compound, source, value [eV per % O]
"ZnSe (F-43m, 295 K): Approximate decrease of the band gap of ZnSe1-xOx at 295 K for each 1% of Se replaced by O, for x from 0 to 0.0135 (positive means the gap narrows)", measured, 0.1